How wide is the band gap in PbVO₃Cl? It's 2.25 eV.

NpBe₁₃ is a metallic conductor, and has no band gap.

The band gap of NpIr₂ is 0 eV, as it is metallic.

NpPt₃ is a metal (Eg = 0 eV).

NpAl₂ is a metal (Eg = 0 eV).

The band gap of DyNiSb is around 0.13 eV.